composition & method & unit cell \\
\hline
C2H2N2S2 (Pbca, 296 K) & experiment & b = 13.075 Å \\